compound & method & unit cell \\
\hline
Ba3ErMn2O9 (Cmc21) & experiment & a = 5.823 Å, b = 10.099 Å, c = 14.409 Å, 14.12 Å³ per atom \\
RbCuHfS3 (Cmcm, 173 K) & experiment & a = 3.726 Å, b = 14.559 Å, c = 9.757 Å \\
RaF2 (Fm-3m) & experiment & a = 6.381 Å, 21.65 Å³ per atom \\
Ba2S3 (I41md) & experiment & a = 6.112 Å, c = 15.95 Å \\